Experimental results

LiV2AgO4F4 (P2/c, 100 K) | measured | unit cell 11.51 Å³ per atom